The band gap of FeGa2.634Al0.366 (0.4 eV) is narrower than that of MnGa₂S₄ (3.47 eV). It takes approximately 3.23 eV to lift an electron across the band gap of Zn₂InGaO₅. GaTe0.65Se0.35's band gap is approximately 1.8 eV. What is the band gap of GaV₄Se₈? It is about 0.17 eV. The accepted value for the band gap of Ga0.85In0.15Se is 1.89 eV. CuGa0.95In0.05Se2 is a semiconductor with a band gap of approximately 1.65 eV. Another example is La3Ga5.5Nb0.5O14, with a band gap of about 3.95 eV. LiGa0.55In0.45Te2 is known to have a band gap of around 1.84 eV. NiGa₂S₄ is a semiconductor with a band gap of around 1.5 eV.